Table 9. Band-gap energy of some solids
Material	$E_g$ (eV)
MgO	7.8
Mg3Sb1.4Bi0.6	0.27
MgSiAs2	1.83
MgTiO3	3.7
Mg2PN3	5.0
CeMg2	0